TiOCl
Bandgap: 1.8 eV

CsB3O5
Bandgap: 7.42 eV

Fe2O3
Bandgap: 2.2 eV

SbTaO4
Bandgap: 3.7 eV

SiH0.8O0.1Cl0.1
Bandgap: 2.53 eV

LaTa3O9
Bandgap: 3.87 eV

CuCo2O4
Bandgap: 1.38 eV

ScV0.5P0.5O4
Bandgap: 3.46 eV

NaVO3
Bandgap: 3.1 eV

In2Ge2O7
Bandgap: 4.43 eV